Experimental results

## HfC (Fm-3m, powder, 1923 K): Solubility limit of oxygen in rock-salt HfC at 1650 °C: the largest fraction x of C sites taken by O in HfC1-xOx made by carbothermal reduction, 0.10 ± 0.03 (HfC0.90O0.10)
Experimental results
value: 0.1 O fraction x in HfC1-xOx